Measured properties

composition, source, unit cell
C4SO2 (Pca21), measured, "a = 14.136 Å, b = 5.998 Å, c = 9.688 Å, 14.67 Å³ per atom"
"BaMnO3 (R-3m, 15-layer polytype, powder)", measured, "a = 5.676 Å, c = 35.326 Å"
Na4Ni7P6O24 (Cm), measured, 11.13 Å³ per atom
Fe0.8Ni0.2Se (P4/nmm), measured, "a = 3.775 Å, c = 5.489 Å"
YbSe (Fm-3m), measured, "a = 5.66 Å, 22.67 Å³ per atom"
V3Si (Pm-3n), measured, "a = 4.706 Å, 13.03 Å³ per atom"
Cr3B4 (Immm), measured, c = 13.01 Å
CdP4 (P21/c), measured, 20.67 Å³ per atom
"Er4O4Se3 (Cmcm, powder, 295 K)", measured, b = 12.347 Å
GdCo2Ni3 (P6/mmm), measured, "a = 4.932 Å, c = 3.967 Å"
K2Ag2GeSe4 (Fddd), measured, "a = 6.613 Å, b = 13.776 Å, c = 21.822 Å"
In0.9629Cd0.0371 (I4/mmm), measured, c = 4.859 Å